LaGaS2O has a band gap of 3.0 eV. For Bi4Br3IO4, $E_g$ = 2.02 eV.